CsPbBr1.2Cl1.8 exhibits a band gap of 2.65 eV.

Lead germanate is a wide-gap material whose band gap is 3.2 eV.

The band gap of BaPb₃ is 0 eV, as it is metallic.

Pb₉Sb₈S₂₁ is known to have a band gap of 1.5 eV.

Take the band gap of calcium orthoplumbate to be 2.94 eV.

Tl₄PbSe₃ possesses a band gap of around 0.34 eV.

Lead selenide (PbSe)'s band gap is 0.27 eV.

The band gap of Pb₁₉As₂₆S₅₈ (1.59 eV) is narrower than that of PbVO₂(SeO₃)F (2.69 eV).

The band gap of Pb₂Se₂O₇ is approximately 3.49 eV.